Consider CsInTe2, which has a bandgap of about 2.16 eV.

Cd0.89Mn0.11Te exhibits a bandgap of 1.75 eV.